In the laboratory, ZnSe (F-43m, 295 K) shows an elastic constant C11 of 85.9 GPa. In the laboratory, Ti0.706V0.294 (Im-3m, 298 K) shows an elastic constant C11 of 140 GPa. According to lab measurements, Co0.94Fe0.06 (Fm-3m, 298 K) has an elastic constant C11 of 220 GPa. According to lab measurements, NaAlSi3O8 (P-1) has an elastic constant C11 of 68.3 GPa. According to lab measurements, CrN (Fm-3m, film) has an elastic constant C11 of 540 GPa. According to lab measurements, Bi (R-3m, 4.2 K) has an elastic constant C11 of 69.3 GPa. According to lab measurements, Ti3Nb2 (Im-3m, 298 K) has an elastic constant C11 of 156.5 GPa. In the laboratory, Sn (I41/amd) shows an elastic constant C11 of 73.2 GPa. According to lab measurements, CH4N2S (Pnma, at 273 K, by ultrasound spectroscopy, on a single crystal) has an elastic constant C11 of 10.5 GPa. In the laboratory, TeO2 (P41212, at 303 K, by resonant ultrasound spectroscopy, on a single crystal) shows an elastic constant C11 of 55.8 GPa. According to lab measurements, Na (Im-3m, 300 K) has an elastic constant C11 of 7.69 GPa. According to lab measurements, URu2Si2 (I4/mmm, ThCr2Si2-type body-centered tetragonal) has an elastic constant C11 of 255 GPa. In the laboratory, In4Se3 (Pnnm) shows an elastic constant C11 of 38.2 GPa. In the laboratory, Al2O3 (R-3c, 300 K) shows an elastic constant C11 of 496.8 GPa. In the laboratory, KClO4 (Pnma) shows an elastic constant C11 of 28.4 GPa. According to lab measurements, InPS4 (I-4) has an elastic constant C11 of 43.68 GPa. According to lab measurements, Sr(NO3)2 (Pa-3, at 293 K) has an elastic constant C11 of 42.5 GPa. According to lab measurements, Fe1.048Ni2.952 (Fm-3m) has an elastic constant C11 of 230.4 GPa. In the laboratory, InAs (F-43m, 293 K) shows an elastic constant C11 of 83.4 GPa. According to lab measurements, Fe0.31Ni0.69 (Fm-3m) has an elastic constant C11 of 233 GPa. According to lab measurements, TbVO4 (I41/amd) has an elastic constant C11 of 240 GPa. In the laboratory, Mo5SiB2 (I4/mcm) shows an elastic constant C11 of 480 GPa. According to lab measurements, SrSO4 (Pnma, 100 K) has an elastic constant C11 of 104 GPa. According to lab measurements, Fe0.95O (Fm-3m) has an elastic constant C11 of 232 GPa. In the laboratory, Lu3Al5O12 (Ia-3d) shows an elastic constant C11 of 342 GPa. In the laboratory, RbCl (Fm-3m) shows an elastic constant C11 of 36.46 GPa. According to lab measurements, SiO2 (P3121) has an elastic constant C11 of 86.8 GPa. According to lab measurements, Ge3Pb5O11 (P3, 298 K) has an elastic constant C11 of 67.8 GPa. According to lab measurements, MoSi2 (I4/mmm) has an elastic constant C11 of 417 GPa. According to lab measurements, Mg(OH)2 (P-3m1, brucite, trigonal, 300 K) has an elastic constant C11 of 156.7 GPa. In the laboratory, K (Im-3m, 6 K) shows an elastic constant C11 of 4.16 GPa. In the laboratory, CoAl2O4 (Fd-3m) shows an elastic constant C11 of 290.5 GPa.